Band-gap energy
- Cu2MgSn3S8: 1.65 eV
- magnesium tin nitride (MgSnN2): 2.3 eV
- Mg0.375Mn0.625GeN2: 2.7 eV
- magnesium molybdate: 4.97 eV